Band gap
- YbC6: 0 eV
- YbFe2Al10: 0 eV
- NaYbSe2: 1.9 eV
- Yb2AlSi2: 0 eV
- YbMo6Se8: 0 eV
- YbPd2Si2: 0 eV
- YbAlO3: 5.0 eV
- MgYb2S4: 2.5 eV
- YbAl2: 0 eV
- Ge2Pd2Yb: 0 eV